Some typical values of the band gap are 0 eV for PrFe4P12, 3.34 eV for Pr3WO6Cl3, 3.2 eV for PrCrO3 and 0 eV for PrPt3Si.